Some typical values of the band gap are 1.3 eV for BiRhO3 and 3.17 eV for Sr2ScO3CuS.